Laboratory data

composition & method & unit cell \\
\hline
V15Pt (Im-3m) & experiment & a = 3.034 Å \\
EuIn2Ni (Cmcm) & experiment & a = 4.39 Å, b = 10.644 Å, c = 7.673 Å, 22.41 Å³ per atom \\
TaSe1.98Te0.02 (R3m, 3R polytype, hexagonal setting, 300 K) & experiment & a = 3.436 Å, c = 19.207 Å \\
CuH4C3N2Cl3 (P-1, 293 K) & experiment & 13.16 Å³ per atom \\
CdNi3N (Pm-3m, powder) & experiment & a = 3.852 Å \\
SrFe2S2O (Pmmn, powder, 10 K) & experiment & c = 6.307 Å \\
Si0.948Al0.064O2H0.018 (P42/mnm, 300 K) & experiment & a = 4.202 Å, c = 2.679 Å \\
Ho2AlSi2 (Immm) & experiment & a = 4.022 Å, b = 5.732 Å, c = 8.578 Å, 19.78 Å³ per atom \\
MoSe2 (P63/mmc, powder, 2H hexagonal, 300 K) & experiment & a = 3.288 Å, c = 12.925 Å \\
BiH14C4I5N2 (Pna21, 200 K) & experiment & a = 18.31 Å, b = 10.914 Å, c = 8.463 Å, 16.26 Å³ per atom \\
BaRh2As2 (I4/mmm, tetragonal ThCr2Si2 type, 293 K) & experiment & a = 4.056 Å, c = 12.797 Å \\
PbSeO3 (P21/m) & experiment & 16.00 Å³ per atom \\